Measured properties

According to lab measurements, Ba2YRuO6 (Fm-3m) has a Néel temperature of 36 K.